Band gap
- Ba8Al2IrO14: 0.7 eV
- NaAlSi: 0 eV
- (Al0.17Ga0.83)2O3: 4.98 eV
- Ar: 14.2 eV
- Ga2.25As0.75Se2.25: 1.7 eV
- LiAsSe2: 1.06 eV
- As2O3: 4.0 eV
- GaP0.2As0.8: 1.65 eV
- As2S3: 2.5 eV
- Rb7NbAs4: 1.8 eV